Laboratory data

composition	unit cell (experimental)
LaNbO4 (C2/c, powder, monoclinic fergusonite, I2/a setting, 300 K)	a = 5.558 Å, b = 11.529 Å, c = 5.201 Å
Al0.5TiZrPdCuNi (Im-3m, bcc solid solution)	a = 3.2 Å
BaFe2P2 (I4/mmm)	c = 12.422 Å
Ag2TeO3 (P21/c)	a = 4.917 Å, b = 10.547 Å, c = 7.004 Å
Pb0.926Sr0.074Te (Fm-3m, rock salt)	a = 6.49 Å
LaBaZnNbO6 (Fm-3m)	a = 8.086 Å
LuCrO4 (I41/amd)	a = 7.027 Å, c = 6.2 Å, 12.76 Å³ per atom
Cu3P4H8N2O12F4 (P21/c, 120 K)	10.22 Å³ per atom
Gd0.63Yb0.1Er0.02Sc0.25VO4 (I41/amd, nanostructure)	a = 7.122 Å, c = 6.302 Å
CuH12N2O12 (P-1, 93 K)	8.55 Å³ per atom
Mn2SnC9ClO9 (P21/c)	16.97 Å³ per atom
K2AgAs (C2221)	a = 7.92 Å, b = 10.02 Å, c = 6.02 Å, 29.86 Å³ per atom